KZrCuSe3
Bandgap: 0.9 eV

In0.4Ga1.6HgSe4
Bandgap: 1.99 eV